{"formula": "SnI2(O3F)2 (P21, 293 K)", "source": "measured", "unit cell": "a = 5.436 Å, b = 9.91 Å, c = 6.281 Å"}
{"formula": "TlB(CN)4 (I41/a)", "source": "measured", "unit cell": "c = 14.679 Å"}
{"formula": "LaRuAsO (P4/nmm, powder, ZrCuSiAs type, tetragonal, 300 K)", "source": "measured", "unit cell": "a = 4.12 Å, c = 8.491 Å"}
{"formula": "PrMnSi2 (Cmcm, powder)", "source": "measured", "unit cell": "a = 4.094 Å, b = 17.55 Å, c = 4.028 Å"}
{"formula": "CsC4O3N2H4Br (P21/c, 293 K)", "source": "measured", "unit cell": "14.39 Å³ per atom"}
{"formula": "USi2Rh2 (I4/mmm)", "source": "measured", "unit cell": "a = 3.994 Å, c = 9.993 Å, 15.94 Å³ per atom"}
{"formula": "C22H8NiO6S12 (P21/c)", "source": "measured", "unit cell": "a = 8.634 Å, b = 21.586 Å, c = 7.596 Å"}
{"formula": "Ta0.782Hf0.202Nb0.007Ti0.005Zr0.004C0.925 (Fm-3m)", "source": "measured", "unit cell": "a = 4.482 Å"}
{"formula": "BaFMgBi (P4/nmm, powder, LaOAgS-type (1111) tetragonal, 293 K)", "source": "measured", "unit cell": "a = 4.636 Å, c = 9.86 Å"}
{"formula": "PbMo0.9W0.1O4 (I41/a)", "source": "measured", "unit cell": "a = 5.436 Å, c = 12.068 Å"}
{"formula": "SiNi3 (Pm-3m)", "source": "measured", "unit cell": "a = 3.504 Å"}
{"formula": "Yb2MgS4 (Fd-3m)", "source": "measured", "unit cell": "a = 10.957 Å, 23.49 Å³ per atom"}
{"formula": "Fe3.155Co0.145Ge (P63/mmc)", "source": "measured", "unit cell": "a = 5.173 Å, c = 4.217 Å"}
{"formula": "PrAl2Pd5 (I4/mmm)", "source": "measured", "unit cell": "c = 14.938 Å"}
{"formula": "Rb2UPd3S6 (Fmmm, 100 K)", "source": "measured", "unit cell": "a = 9.746 Å, b = 14.331 Å, c = 16.857 Å, 24.53 Å³ per atom"}
{"formula": "PdSO4 (C2/c)", "source": "measured", "unit cell": "a = 7.84 Å, b = 5.18 Å, c = 7.91 Å"}